| Compound | E_g (eV) |
|---|---|
| ErMo6Se8 | 0 |
| Lu0.5Er0.5VO4 | 3.68 |